How wide is the band gap in Rb6Ta4S25? It's approximately 2.35 eV. The valence and conduction bands of Rb2CdP2Se6 are separated by 2.58 eV. Rb2Sn2S8 is a semiconductor whose band gap is 2.16 eV. Going from Rb2Hg3Sn2S8 to rubidium iodate (RbIO3), the band gap rises from 2.4 eV to 4.0 eV. Rb4Pb(PSe4)2 has a 2.22 eV band gap. Rb3Cu8S6 has no band gap: it is a metal. Rubidium bromide (RbBr) is an insulator. Its band gap is around 7.4 eV. Another example is RbBiS2, with a band gap of around 1.36 eV. Trirubidium antimonide is a semiconductor. Its band gap is approximately 1.0 eV.